Some typical values of the band gap are 0.08 eV for GdPdBi, 2.15 eV for Gd₂FeSbO₇, 3.28 eV for Gd₂MoO₆ and 2.44 eV for Y₂GdSbO₇.